Laboratory data

composition	unit cell (experimental)
V6H2Pb4Se3O26 (P21, 293 K)	13.3 Å³ per atom
Ti0.5Hf0.5B2 (P6/mmm)	a = 3.08 Å, c = 3.37 Å
LiFePO4 (Pnma, powder, olivine, Pnma setting)	a = 10.32 Å, b = 6 Å, c = 4.69 Å
HoP (Fm-3m, powder)	a = 5.62 Å
TiGeSb (P4/nmm, 295 K)	a = 3.7 Å, c = 8.21 Å
Si3N4 (Fd-3m, powder, cubic spinel (c-Si3N4), 300 K)	a = 7.74 Å
ZnP2 (P41212, tetragonal alpha-ZnP2)	a = 5.06 Å, c = 18.51 Å
Ag2ZnMnF7 (Imma)	c = 7.7 Å
C8H9BrN2O3 (P-1, 298 K)	11.0 Å³ per atom
KLiS (P4/nmm)	a = 4.32 Å, c = 6.96 Å
Cu2As (P4/nmm)	a = 3.79 Å, c = 5.94 Å
Dy2MgSi2 (P4/mbm)	a = 7.14 Å, c = 4.19 Å
CuC8H6N2Cl2 (C2/m, monoclinic, 300 K)	a = 13.24 Å, b = 6.93 Å, c = 9.78 Å
NaSO2 (P2/c)	15.0 Å³ per atom
Ni3V2O8 (Cmce, powder, 299 K)	a = 5.93 Å, b = 11.38 Å, c = 8.24 Å
InH9C3 (R-3, 100 K)	a = 22.2 Å, c = 6.43 Å, 11.7 Å³ per atom
NiH12N2O12 (P-1)	8.9 Å³ per atom
Eu3.92Sc0.08Br6O (P63mc, 293 K)	a = 9.82 Å, c = 7.5 Å
HoPdBi (F-43m, powder, half-Heusler, MgAgAs-type)	a = 6.61 Å
LaNi4.1Mn0.91 (P6/mmm)	a = 5.09 Å, c = 4.08 Å
CoH18CN6ClO3 (P213)	a = 10 Å, 8.3 Å³ per atom
HoPbAu (F-43m)	a = 6.72 Å, 25.3 Å³ per atom
Na2FeH4C5(N2O)3 (Pnnm)	a = 6.22 Å
BaNpPH2O7 (P21/c)	13.2 Å³ per atom
H10PtC6N2Cl4 (P21/c, 100 K)	13.3 Å³ per atom
GeH8C4Cl2O2 (C2/c, 173 K)	11.4 Å³ per atom
Sr2Co(SeO3)3 (P-1)	a = 7.33 Å, b = 7.61 Å, c = 8.73 Å
AgH6C6O4Cl (Cmcm, 158 K)	a = 8.1 Å, b = 7.9 Å, c = 11.74 Å, 10.4 Å³ per atom
SmMnO3 (Pnma)	a = 5.85 Å, b = 7.47 Å, c = 5.37 Å, 11.7 Å³ per atom
MnO2 (I4/m)	a = 9.81 Å, c = 2.85 Å, 11.4 Å³ per atom
K3Yb(PO4)2 (P21/m, powder, 295 K)	a = 7.4 Å, b = 5.6 Å, c = 9.31 Å
AlSiP3 (Pnma)	a = 5.86 Å, b = 9.87 Å, c = 6.09 Å, 17.6 Å³ per atom